For cesium hexachlorohafnate (Cs₂HfCl₆), Eg = 5.6 eV.

For Ba2Hf0.96Zr1.04S6, the forbidden gap is 1.92 eV.

Another example is Hf0.3Ti0.7Se2, with a forbidden gap of about 0.1 eV.

HfS0.4Se1.6 is a semiconductor with a forbidden gap of 1.35 eV.

Hf₃Co(CuS₄)₂ exhibits a forbidden gap of around 0.22 eV.

It takes 3.35 eV to lift an electron across the forbidden gap of lanthanum hafnium oxynitride.

For HfRe₂, the forbidden gap is zero.

Hf₃Fe(CuS₄)₂ exhibits a forbidden gap of 0.22 eV.

The forbidden gap in BaHf0.176Zr0.824S3 amounts to around 1.88 eV.

Hafnium disulfide (HfS₂) is a semiconductor whose forbidden gap is approximately 1.96 eV.